Reported measurements

As measured, Cu2GeSe3 (Cc, at 298 K, by electromotive force measurements) is found to have a formation enthalpy of -170 kJ/mol.
As measured, AuF3 (P6122, 298 K) is found to have a formation enthalpy of -360 kJ/mol.
As measured, SrTiO3 (Pm-3m, perovskite) is found to have a formation enthalpy of -1653 kJ/mol.
As measured, V8O15 (P-1, powder, 298.15 K) is found to have a formation enthalpy of -5490 kJ/mol.
As measured, Co2MnGe (Fm-3m, powder, 298 K) is found to have a formation enthalpy of -126.4 kJ/mol.
As measured, FeCo2Ge (Fm-3m, give or take 0.022, at 298 K, by direct synthesis calorimetry) is found to have a formation enthalpy of -46 kJ/mol.
As measured, C4H8N2O3 (P21) is found to have a formation enthalpy of -789 kJ/mol.
As measured, AuSn (P63/mmc, at 273 K, by metal solution calorimetry) is found to have a formation enthalpy of -30.5 kJ/mol.
As measured, Tl2Te3 (C2/c, at 298 K, by electromotive force measurements) is found to have a formation enthalpy of -90.2 kJ/mol.
As measured, NaI(OF)2 (Cmcm, 298 K) is found to have a formation enthalpy of -848.7 kJ/mol.
As measured, Ta5Si3 (I4/mcm, powder) is found to have a formation enthalpy of -419.2 kJ/mol.
As measured, CeO2 (Fm-3m, powder) is found to have a formation enthalpy of -1090 kJ/mol.
As measured, YbNi2 (Fd-3m) is found to have a formation enthalpy of -96.01 kJ/mol.
CsN3 (I4/mcm) was studied experimentally, and its formation enthalpy equals -9.915 kJ/mol.
NiP2 (C2/c, powder) was studied experimentally, and its formation enthalpy equals -129 kJ/mol.
As measured, Hf2Al3Zn3 (Pm-3m, 300 K) is found to have a formation enthalpy of -360.8 kJ/mol.
ZrFe2 (Fd-3m, 298.15 K) was studied experimentally, and its formation enthalpy equals -75 kJ/mol.
As measured, Li2Se (Fm-3m) is found to have a formation enthalpy of -442.3 kJ/mol.
ErBi (Fm-3m, give or take 0.052, at 300 K, by direct isoperibolic calorimetry) was studied experimentally, and its formation enthalpy equals -180 kJ/mol.
CaCr2O4 (Pnma, 298 K) was studied experimentally, and its formation enthalpy equals -1830 kJ/mol.
As measured, C11H8O2 (P21/c, 298.15 K) is found to have a formation enthalpy of -333.5 kJ/mol.
As measured, PtS (P42/mmc, 298 K) is found to have a formation enthalpy of -81 kJ/mol.
Mo5Si3 (I4/mcm, 298 K) was studied experimentally, and its formation enthalpy equals -310.6 kJ/mol.
YAu2 (I4/mmm) was studied experimentally, and its formation enthalpy equals -253.8 kJ/mol.